Band gap
- Li0.1Zn0.9Ge1.1Ga0.9N3: 3.1 eV
- Cu2PbGeS4: 1.55 eV